Table 9. Band gap of some solids
Material	$E_g$ (eV)
Cd0.95Mn0.05Te	1.66
MnP4 (C2/c)	0.28
MnTe	1.3
Mn2Au	0
MnGa4	0
Ca0.95Mn0.05MoO4	3.76
Ti4MnBi2	0
Cu2MnSnSe4	0.88
MnSe	2.5
MnGeN2	2.5